| Material | $E_g$ (eV) |
|---|---|
| Fe2B2O5 | 3.6 |
| Be2SiO4 | 8.5 |
| BaIrO3 | 0.15 |
| BaSr2Sc2Cu2S2O5 | 3.21 |
| Zn0.95Mg0.05O | 3.26 |
| Sr3Ge2O4Se3 | 2.96 |